Measured properties

Researchers measured BaTaO2N (Pm-3m) and found that its unit cell is a = 4.113 Å.
Researchers measured C25H17N7S4 (P-1, 293 K) and found that its unit cell is 12.17 Å³ per atom.
Researchers measured CsP2H5O8 (P-1) and found that its unit cell is 12.22 Å³ per atom.
When Ge0.99Ti0.02Te (R3m, doped, rhombohedral, hexagonal setting, 300 K) is measured, the unit cell is a = 4.163 Å, c = 10.672 Å.
When HoZnPO (R-3m) is measured, the unit cell is a = 3.882 Å.
When HoN (Fm-3m) is measured, the unit cell is a = 4.874 Å, 14.47 Å³ per atom.
When TiTe2 (P-3m1, monolayer, 1T monolayer, normal phase) is measured, the unit cell is a = 3.78 Å.
Researchers measured PrRh3B2 (P6/mmm, hexagonal CeCo3B2-type, 293 K) and found that its unit cell is a = 5.468 Å, c = 3.108 Å.
When HgN3S4Cl3 (P21/c) is measured, the unit cell is 22.30 Å³ per atom.
When NaC4ON5H2 (P21/c, 200 K) is measured, the unit cell is 13.81 Å³ per atom.
Researchers measured FePS3 (C2/m) and found that its unit cell is 19.73 Å³ per atom.
Researchers measured Na2MgFeF7 (Imma, powder) and found that its unit cell is a = 7.25 Å, b = 10.26 Å, c = 7.49 Å.
When MnSe (Fm-3m) is measured, the unit cell is a = 5.462 Å.
Researchers measured InPH4O6 (Pbca) and found that its unit cell is a = 8.842 Å, b = 10.187 Å, c = 10.327 Å, 9.69 Å³ per atom.
When VSnRh2 (I4/mmm) is measured, the unit cell is a = 4.062 Å, c = 7.291 Å, 15.04 Å³ per atom.
When ZrAs1.59Se0.39 (P4/nmm) is measured, the unit cell is a = 3.758 Å, c = 8.078 Å.
When SnH5CI3N2 (Amm2, 340 K) is measured, the unit cell is a = 6.329 Å, b = 8.955 Å, c = 8.946 Å, 21.13 Å³ per atom.
When CsMoP2O8 (P21/c) is measured, the unit cell is 15.10 Å³ per atom.
Researchers measured YPd2Pb (Fm-3m) and found that its unit cell is a = 6.74 Å.
When Nb2Bi2PbO9 (Cmc21) is measured, the unit cell is a = 25.511 Å, b = 5.487 Å, c = 5.504 Å, 13.76 Å³ per atom.
When Hf5AlSn3 (P63/mcm, powder) is measured, the unit cell is a = 8.559 Å, c = 5.8 Å.
Researchers measured TiVO4 (P42/mnm) and found that its unit cell is c = 2.95 Å.
When TmAl3B4O12 (R32, 293 K) is measured, the unit cell is a = 9.274 Å, c = 7.218 Å, 8.96 Å³ per atom.
When Tb2CuTe2(SO7)2 (P-1, 298 K) is measured, the unit cell is a = 5.194 Å, b = 7.869 Å, c = 8.166 Å.
Researchers measured C16H6AuCuF10N2 (P1, 173 K) and found that its unit cell is 12.25 Å³ per atom.
When IrS3Cl11 (P21/c) is measured, the unit cell is 26.04 Å³ per atom.
Researchers measured FeV2O4 (Fd-3m, powder, 300 K) and found that its unit cell is a = 8.452 Å.
When C3H4O3N (C2/c, 123 K) is measured, the unit cell is 9.18 Å³ per atom.
When Nd5Co19B6 (P6/mmm) is measured, the unit cell is a = 5.133 Å.
When Nd0.4Gd0.6AlO3 (Pnma, 295 K) is measured, the unit cell is a = 5.293 Å.
Researchers measured YbMgAu (Pnma) and found that its unit cell is a = 7.384 Å, b = 4.362 Å, c = 8.646 Å, 23.21 Å³ per atom.
Researchers measured Er2FeSi2 (C2/m) and found that its unit cell is 18.53 Å³ per atom.